La₂Mn₂Se₂O₃ possesses a bandgap of 1.38 eV.

With a bandgap of around 4.08 eV, BaSrInO₃F is a wide-gap material.

La₅Ti₂AgS₅O₇ is known to have a bandgap of about 2.2 eV.

For thulium orthochromite, E_g = 3.29 eV.

With a bandgap of 2.25 eV, NaCu₂O₂ is a semiconductor.

For Sr₃Ti₂O₇, E_g = 3.2 eV.